Eu2MnGe2S6O has a band gap of 2.34 eV.

For NbPtGe, the band gap is zero.

Si0.068Ge0.916Sn0.016 is a semiconductor. Its band gap is 0.71 eV.

The conduction band of Pb0.91Ge0.09Se lies around 0.28 eV above its valence band.

How wide is the band gap in Sr3GeOS4? It's approximately 4.1 eV.

For Mn3Ge, the band gap is zero.

The band gap of Rb4GeP4S12 is approximately 3.0 eV.

The band gap of UCu2Ge2 is 0 eV, as it is metallic.

For Ca3Al2Ge3O12, the band gap is approximately 6.0 eV.

The accepted value for the band gap of La3Ge2S8I is around 3.1 eV.